Experimental results

## VPt3 (Pm-3m): Approximate valence-electron count per atom at which progressive replacement of Pt by Rh in VPt3 makes the cubic L12 order the stable structure, after passing from the tetragonal DO22 ground state through long-period structures. Rh lowers the count from 8.75 in pure VPt3, so 8.6 corresponds to roughly one Pt atom in five replaced; the same threshold is reported for Ti on the V site and for Rh in VPd3
Measured results
value: 8.6 valence electrons per atom

## VPt3 (Pm-3m): Approximate valence electron count per atom at which replacing V by Ti makes the cubic L12 structure the stable form of VPt3, in place of DO22 and long-period structures. The count is 8.75 without Ti and falls as Ti is added; the same threshold is reported for Rh-substituted Pt3V and Pd3V
Measured results
value: 8.6 valence electrons per atom